| Material | $E_g$ (eV) |
|---|---|
| SnI2(O3F)2 | 4.08 |
| Tl4SnSe4 | 1.5 |
| Li2ZnSnS4 | 2.87 |
| Cu2ZnSnS1.84Se2.16 | 1.27 |
| Cu4SnS4 | 0.92 |
| Na2BaSnS4 | 3.27 |
| ZnSnP14 | 1.6 |
| K2BaSnS4 | 3.09 |
| tin sesquisulfide | 1.1 |
| Tl2SnTe5 | 0.25 |